Energy gap
- Ag2S (monoclinic): 1.0 eV
- AgTh2: 0 eV
- RbZnAgS2: 2.05 eV
- AgBi3S5: 0.6 eV